Rb₄Pb(PSe₄)₂
Energy gap: 2.22 eV

KSbP₂S₆
Energy gap: 2.9 eV

As0.41P0.59
Energy gap: 0.19 eV

PbO (tetragonal)
Energy gap: 1.9 eV

RbPb₂Br₄I
Energy gap: 2.94 eV

La₂PbSe₄
Energy gap: 1.26 eV